Reported measurements

Sc2W3O12 (Pbcn, 150 K) | lab-measured | unit cell a = 13.321 Å, b = 9.589 Å, c = 9.681 Å, 18.19 Å³ per atom
CuBi0.97Pb0.03TeO (P4/nmm) | lab-measured | unit cell a = 4.042 Å, c = 9.558 Å